Cu3NbS3.4Se0.6 is characterized by a band gap of about 2.44 eV.

Cu₂PbGeS₄ is a semiconductor with a band gap of 1.55 eV.

Nd₄(GeS₄)₃ is characterized by a band gap of approximately 2.62 eV.

The band gap of La₅Ti₂AgS₅O₇ is 2.2 eV.

E_g(LiEuAsS₃) = 2.0 eV.

For Ag₂MnSnS₄, E_g = 2.0 eV.